Sr0.95La0.05TiO3's band gap is about 3.02 eV. LaRuSn3 is a metal, with no band gap. LaCuGa3 is a metal, with no band gap. LaFe2As2 is metallic, so its band gap is 0 eV.